Consider Sr2Ni0.8Zn0.2TeO6, which has an energy gap of around 3.76 eV. KMnCuTe2 possesses an energy gap of 0.95 eV.